Forbidden gap
- CePt₂Si₂: 0 eV
- CeAuAl₃: 0 eV
- CeCo₁₂B₆: 0 eV
- CeAl₃Ni₂: 0 eV
- Ce₂Ni₃Si₅: 0 eV
- CePtAl₃: 0 eV
- Ce₂CoIn₈: 0 eV
- Ce₂O₃: 2.4 eV
- CeORuP: 0 eV
- CePt₂In₇: 0 eV